Measured properties

Experiments find that C7H5N3O2 (P-1, 80 K) has a unit cell of 10.74 Å³ per atom.